$E_g$(Cu(NCS)2) = 1.3 eV. VRu has no band gap: it is a metal.